Forbidden gap
- Sr₂TiO₄: 3.52 eV
- TiOBr: 1.65 eV
- SrLa₄Ti₄O₁₅: 3.82 eV
- K₂Ti₄O₉: 3.54 eV